Li2IrSi3
Band gap: 0 eV

LiEuPSe4
Band gap: 2.0 eV